CsI3 has a band gap of 1.79 eV.

For CsTaGeS5, the band gap is about 1.99 eV.

The band gap is 1.9 eV in CsSn0.66Ge0.34Br3, against 1.4 eV in CsSnI2Br.